Sr₂ZnCu₂(SO)₂ is a semiconductor. Its energy gap is 2.7 eV. Eg(Sr₂CaTeO₆) = 3.75 eV.